Table 2. Band gap of some solids
Material	Eg (eV)
Rb2Gd4Cu4S9	1.94
Gd2O3	5.3
Ca2GdSbO6	4.7
KGaGeSe4	2.32
ZnGeP2	2.2
Na8Sn2(Ge2S6)2	2.06